Ag3AsO4 is a semiconductor whose bandgap is 1.55 eV. The bandgap in Sr3Sc2Ag2Se2O5 amounts to around 2.4 eV. What is the bandgap of Ag2SO3? It is 3.31 eV. Ag has a bandgap of 0 eV. It is a metal.